Consider SnS1.25Se0.75, which has a band gap of 1.71 eV.

The accepted value for the band gap of Bi2Te2.1Se0.9 is 0.33 eV.